Experimental results

| composition | value [GPa per GPa], experimental |
|---|---|
| ScAlO3 (Pnma, powder): Pressure derivative of the shear modulus, dG/dP, of ScAlO3 perovskite under hydrostatic compression (not biaxial strain) up to 3 GPa at room temperature; positive means stiffening with pressure | 1.9 |
| Ga (Cmce): Pressure derivative of the bulk modulus, dB/dP, of orthorhombic Ga I under compression up to its transition to Ga II or the melt (below 1.7 GPa); approximate, positive means it stiffens with pressure | 8 |
| Si3N4 (Fd-3m, powder): Pressure derivative of the bulk modulus of spinel Si3N4 at zero pressure, K0' = dK/dP (positive: it stiffens under compression), from the ambient-temperature equation of state; uncertainty 0.2 | 4 |
| ThO2 (Fm-3m, powder): Pressure derivative of the isothermal bulk modulus at zero pressure, dB/dP, at room temperature (positive: stiffens under compression), fitted together with B0 = 195.3 GPa to volumes measured up to 31 GPa | 5.4 |
| Li3P (P63/mmc, powder): Pressure derivative of the bulk modulus of hexagonal Li3P, dB/dP = 6 ± 2 at zero pressure, under all-round compression (not biaxial strain); positive means the crystal stiffens when compressed | 6 |
| FeAsS (P21/c, powder): Pressure derivative K0' of the bulk modulus of arsenopyrite under hydrostatic compression (not biaxial strain), from a third-order Birch-Murnaghan fit up to 28.2 GPa with K0 = 123(9) GPa. Positive means it stiffens when compressed; uncertainty 0.8 | 5.2 |